Reported measurements

formula, source, value [eV per % of cell volume]
"SrSnO3 (Pnma, film, 11 nm): Slope of the direct optical gap of SrSnO3 with cell volume change under biaxial (not uniaxial) epitaxial strain, from two films at -2.9% and +1.7% volume; expansion is positive, so tension narrows the gap", experimental, -0.13